Ba3SiO is a semiconductor with a bandgap of 0.62 eV.

E_g(RbPbCO3F) = 4.1 eV.